Table 9. Band gap of some solids
Material	E_g (eV)
monostrontium ruthenate	0
Sr3.00N0.97O0.050Bi1.060	0.89
SrMg3SiN4	3.9
strontium yttrium tantalate	4.7
strontium yttrium niobate	3.9
KSrCO3F	6.36
Sr3Ti2O7	3.2
SrY2S4	3.1
Sr3SiO	0.84
strontium pyroantimonate (Sr2Sb2O7)	4.0